Band gap
- V3Sb: 0 eV
- Mg3(VO4)2: 3.85 eV
- Gd3WO6Cl3: 3.65 eV
- Cu2WO4: 1.97 eV
- pentatungsten trisilicide: 0 eV
- tricalcium tungstate (Ca3WO6): 3.6 eV